Fe2Ge2Yb is a metallic conductor, and has no gap.

$E_g$(Cu2PbGeS4) = 1.55 eV.

SrCdGeS4 possesses a gap of 2.6 eV.

Ge10Ir4Lu5 has a gap of 0 eV. It is a metal.

LaPt4Ge12 is a metallic conductor, and has no gap.

Pb2GeS4 is a semiconductor. Its gap is about 2.29 eV.

For Pb5Ge3O11, $E_g$ = 3.2 eV.

For Li2CdGeSe4, $E_g$ = 2.5 eV.

Mg2Ge0.4Si0.6's gap is approximately 0.75 eV.

With a gap of 1.98 eV, Ga2GeSnSe6 is a semiconductor.